The bandgap in SnS1.76Se0.24 amounts to around 1.95 eV.

Take the bandgap of Pb2As2S5 to be 1.64 eV.

Copper manganese tin sulfide is a semiconductor whose bandgap is 1.59 eV.

Another example is AgBi3S5, with a bandgap of 0.6 eV.

Vanadium tetrasulphide (VS4)'s bandgap is approximately 1.0 eV.

Ba8Sn4S15 is a semiconductor. Its bandgap is 2.31 eV.